Values from experiment

Measurements on Cr1.96Mn0.04GaC (P63/mmc) yield a unit cell of a = 2.892 Å, c = 12.611 Å.
Measurements on Re3Rh (P63/mmc) yield a unit cell of a = 2.749 Å, c = 4.395 Å.
By experiment, one obtains for LaNb2MnClO7 (P4/mmm, powder, 295 K) a unit cell of a = 3.899 Å, c = 12.04 Å.
By experiment, one obtains for LuVO4 (I41/amd, powder, 295 K) a unit cell of a = 7.027 Å, c = 6.231 Å.
Measurements on BaNa2 (P63/mmc) yield a unit cell of a = 7.393 Å, c = 11.999 Å, 47.33 Å³ per atom.
Measurements on Ba2CoB6O12 (R-3) yield a unit cell of a = 7.072 Å, c = 16.738 Å, 11.51 Å³ per atom.
Measurements on C11H5S2 (P21/c, 100 K) yield a unit cell of 11.46 Å³ per atom.
By experiment, one obtains for La2Hf0.8Zr1.2O7 (Fd-3m, 99.3% dense) a unit cell of a = 10.79 Å.